Potassium hexaiodoplatinate is known to have a band gap of 1.36 eV. PtCoO2 is a metallic conductor, and has no band gap. LaPt3P is a metal (E_g = 0 eV). The band gap of platinum(IV) sulfide (PtS2) is 0.95 eV. CaPtIn2 has a band gap of 0 eV. It is a metal. The band gap of BaPtP is 0 eV, as it is metallic. The band gap of V3Pt is 0 eV, as it is metallic. Nb5OPt3 is metallic, so its band gap is 0 eV. The band gap of Cu3Pt is 0 eV, as it is metallic. PrLuSe3 has a band gap of 1.56 eV.